Table 9. Bandgap of some solids
Material	Eg (eV)
MgCu₂	0
Ca0.999Eu0.001MgSi2O6	7.9
LaMgZn₂	0
Mg	0
CsMgI₃	4.8
MgBi₂O₆	1.8